RuSe₂
Bandgap: 0.9 eV

RuSi
Bandgap: 0.26 eV

Y₃Ru₄Ge₁₃
Bandgap: 0 eV

LaRuSn₃
Bandgap: 0 eV

Cr₅Ru₃
Bandgap: 0 eV

PuRu₂
Bandgap: 0 eV

Ru₂Y
Bandgap: 0 eV

CeRu₂Si₂
Bandgap: 0 eV

RuS1.95
Bandgap: 1.36 eV

LaRu₂As₂
Bandgap: 0 eV